Experimental results

## SiO2 (P41212): Ratio of the relative shortening of the c axis to that of the a axis of alpha-cristobalite under hydrostatic pressure from 0 to 1.6 GPa at room temperature; above 1 means c is the more compressible
Measured results
value: 1.5 1

## LaC2 (I4/mmm, powder, tetragonal CaC2-type, 300 K): B' at zero pressure, Birch fit
Measured results
value: 4.6 1

## CdSe (P63mc, 295 K): Axial ratio c/a of wurtzite Cd1-xFexSe at room temperature, which stays the same as Fe replaces Cd from x = 0 to 0.10 (the ratio itself, not a change in it)
Measured results
value: 1.63 1

## Cu (Fm-3m, 295 K): Ratio R(p)/R(1 atm) of copper's electrical resistance at a pressure of 30,000 kg/cm2 (2.94 GPa) to that at one atmosphere, at room temperature; below 1 means that it falls under pressure. A resistance ratio, not corrected for the change of dimensions
Measured results
value: 0.949 1

## SrAl2Si2 (P-3m1, powder, alpha, trigonal CaAl2Si2-type, 300 K): B0' from Murnaghan fit
Measured results
value: 5 1

## PtAs2 (Pa-3, powder, cubic pyrite): B0' from third-order Birch-Murnaghan fit
Measured results
value: 3.62 1

## Fe1.05Te (P4/nmm, powder, tetragonal PbO-type (T phase), 300 K): B0' of T phase, third-order Birch-Murnaghan fit
Measured results
value: 6.6 1

## CdAl2S4 (I-4, powder, 300 K): Pressure derivative of the bulk modulus dB/dP at zero pressure, from a third-order Birch-Murnaghan fit (B0 = 41.2 GPa); positive means it stiffens under hydrostatic compression
Measured results
value: 5.4 1

## W (Im-3m): Volume size factor of substitutional Cr in bcc W at room temperature: the fractional change in mean atomic volume per unit Cr atomic fraction in the dilute limit, (1/V)(dV/dx) = (3/a)(da/dx). Negative means the lattice contracts, here by about 0.22% in volume per at.% Cr
Measured results
value: -0.2173 1

## CeO2 (Fm-3m, cubic fluorite): K0' from third-order Birch-Murnaghan fit
Measured results
value: 5.2 1

## SiO2 (P42/mnm): Pressure derivative of stishovite's bulk modulus at zero pressure, K0' = dK/dP (positive: stiffens under compression), from ultrasonic measurements
Measured results
value: 5.3 1

## MgF2 (P42/mnm, 300 K): Isothermal mode Grüneisen parameter, -dln(ν)/dln(V), of the Eg Raman mode (292.9 cm-1) of rutile-type MgF2 at 1 bar and 300 K, from its measured pressure shift and the measured bulk modulus; positive means the mode stiffens on compression
Measured results
value: 1.42 1

## Os (P63/mmc, powder, 300 K): Pressure derivative dK/dP of the isothermal bulk modulus at zero pressure, from a third-order Birch-Murnaghan fit to the volume under hydrostatic pressure to 75 GPa at room temperature (K0 = 411 GPa; positive means it stiffens)
Measured results
value: 4 1

## Os (P63/mmc, 300 K): Mode Grüneisen parameter -dln(omega)/dln(V) of the Raman-active E2g phonon under hydrostatic pressure at 300 K, from the initial pressure slope and a bulk modulus of 400 GPa (positive means it stiffens on compression)
Measured results
value: 1.77 1

## TiOBr (Pmmn, powder, orthorhombic layered oxyhalide, ambient-pressure phase, 300 K): B' at zero pressure from Murnaghan fit
Measured results
value: 6.9 1

## GeRh (Pnma, polycrystal, the setting): Fractional coordinate u of Rh on site 4a (u,u,u) in RhGe after the change from Pnma to the B20 (P2_13) structure, at room temperature and ambient pressure, in the setting where Ge has u near 0.83
Measured results
value: 0.12809 1